The band gap is 5.05 eV for trisilicon tetranitride (Si3N4), 0 eV for trichromium silicide (Cr3Si), 0.62 eV for Ba3SiO, 0 eV for Sc5Si3, 0 eV for nickel monosilicide, 0 eV for LaRh3Si2, 0 eV for Nb4NiSi, 0 eV for Na8Si46, 3.33 eV for AgLaSiS4 (P21/c) and 1.83 eV for magnesium silicon arsenide (MgSiAs2).